Sr₂CrNbO₆ and Ba₃In₂O₆ have gaps of 2.36 and 2.8 eV, respectively.